Band gap
- C10H4N4S4: 2.61 eV
- SrLiAl3N4: 4.7 eV